{"formula": "Li2GaRh (F-43m)", "source": "measured", "unit cell": "a = 6.03 Å, 13.7 Å³ per atom"}
{"formula": "Bi0.85La0.15FeO3 (R3c)", "source": "measured", "unit cell": "a = 5.58 Å, c = 13.78 Å"}
{"formula": "Ce2BiO2 (I4/mmm, powder)", "source": "measured", "unit cell": "a = 4.03 Å"}
{"formula": "PbHf0.4Ti0.6Fe0.008O3 (P4mm)", "source": "measured", "unit cell": "a = 3.99 Å, c = 4.1 Å"}
{"formula": "Fe3P2H6O11 (Pbcn)", "source": "measured", "unit cell": "a = 8.67 Å, b = 9.46 Å, c = 10.02 Å, 9.3 Å³ per atom"}
{"formula": "SrNdCuS3 (Pnma, polycrystal)", "source": "measured", "unit cell": "a = 11.08 Å, b = 4.09 Å, c = 11.48 Å"}
{"formula": "YPO4 (I41/amd)", "source": "measured", "unit cell": "a = 6.88 Å, c = 6.02 Å, 11.9 Å³ per atom"}
{"formula": "CsC(N2O)2 (P-1, 153 K)", "source": "measured", "unit cell": "a = 5.39 Å, b = 7.36 Å, c = 7.43 Å"}
{"formula": "Nb0.5Ta0.5Se2 (P63/mmc)", "source": "measured", "unit cell": "a = 3.44 Å, c = 12.6 Å"}
{"formula": "ZnCr2Se4 (Fd-3m, cubic spinel, 300 K)", "source": "measured", "unit cell": "a = 10.5 Å"}
{"formula": "Mn2Al4Si5O18 (Cccm)", "source": "measured", "unit cell": "a = 9.76 Å, b = 17.13 Å, c = 9.15 Å, 13.2 Å³ per atom"}
{"formula": "NbTe2 (C2/m)", "source": "measured", "unit cell": "26.2 Å³ per atom"}